| Crystal | Band-gap energy (eV) |
|---|---|
| BiLa | 0 |
| LaMg0.6667Ta0.3333O3 | 4.6 |
| La3Ir4Sn13 | 0 |
| LaS0.813Se0.187F | 2.53 |
| LaS1.86Se0.14 | 2.5 |
| LaPd2Si2 | 0 |
| La0.75Y0.25 | 0 |
| LaS0.513Se0.487F | 2.35 |
| La2Sb | 0 |
| LiLa3SnS7 | 2.4 |